Band gap
- ZnSe: 2.7 eV
- Li5AlSe4: 3.65 eV
- CdCr2Se4: 1.3 eV
- AgFeSe2: 0.23 eV
- Tb4Ti(SeO)4: 0.33 eV
- Al0.28In1.72Se3: 2.0 eV